Measured properties

| formula | value [% decrease per 12 mol% Sn added], measured |
|---|---|
| BaTiO3 (R3m, powder, 173 K): Decrease of the rhombohedral distortion ratio (1 = undistorted) of R3m BaTi1-xSnxO3 at -100 C when Sn on the Ti site rises by 12 mol% (x = 0.03 to 0.15); it falls linearly from 1.0028 to 1.0016, and a positive value means less distortion | 0.12 |